compound, source, ionisation energy [eV]
"CsI (Pm-3m, film)", measured, 6.3
"CuCSN (P63mc, film)", measured, 5.67
"GaAs (F-43m, (110) face)", measured, 5.56
"WSe2 (P63/mmc, film, (001) face, layered hexagonal, 00.1-textured)", measured, 5.34
"CsPbBr3 (Pnma, film, perovskite)", measured, 5.5
C22H12S2 (P21), measured, 5.02
"CsPbBr3 (Pnma, film, orthorhombic perovskite)", measured, 6.53
"GaP (F-43m, (110) face)", measured, 5.95
"SnH5CI3N2 (Amm2, film)", measured, 5.34
"C22H14 (P-1, film, (010) face)", measured, 5.45
"Si (Fd-3m, (111) face)", measured, 5.35
"SnO2 (P42/mnm, film, tetragonal)", measured, 7.93
"BiI3 (R-3, film)", measured, 6.3
"C64H78Si2 (P-1, film)", measured, 4.88
"C22F14 (P21/c, film, 3.6 nm, (100) face, 295 K)", measured, 6.65
"C42H28 (P-1, film, 25 nm)", measured, 5.43
"InP (F-43m, (110) face)", measured, 5.69